Y3Ir has no band gap: it is a metal. YRu4P12 is a metallic conductor, and has no band gap. Y2Mo4O15 is a wide-gap material whose band gap is about 3.5 eV. YPd2Si2 has a band gap of 0 eV. It is a metal. RhY3 is a metal, with no band gap. YCoC is a metal, with no band gap.